Consider Cu3NbS3.2Se0.8, which has a band gap of 2.43 eV.

For InMo6Se8, the band gap is zero.